Ce2Sn5 has a band gap of 0 eV. It is a metal. It takes 2.77 eV to lift an electron across the band gap of Ce3Cl(SiS4)2. It takes 0.08 eV to lift an electron across the band gap of CeRu4P12. The band gap of CeOs2 is 0 eV, as it is metallic. For cerium metal (Ce), the band gap is zero. Ce2TeO2 has a band gap of about 2.1 eV. What is the band gap of CeNiAsO? It has none, as it is a metal. Dicerium tricarbide is a metal, with no band gap. Ce2Re3Si5 has no band gap: it is a metal. CeRuSiH is a metallic conductor, and has no band gap.